Li2SrSnS4
Band gap: 3.1 eV

CuTaN2
Band gap: 1.5 eV

CsNdTa2O7
Band gap: 4.4 eV

TaFe2
Band gap: 0 eV